Gap
- LiLaMgWO₆: 3.7 eV
- W₃P: 0 eV
- W₃Re: 0 eV
- W₃Si: 0 eV
- Na₂W₄O₁₃: 3.1 eV
- Gd₃WO₆Cl₃: 3.65 eV
- CsHf0.5W1.5O6: 3.5 eV
- W₅SiB₂: 0 eV
- Ba₂NiWO₆: 3.2 eV
- Cu₆GeWSe₈: 1.59 eV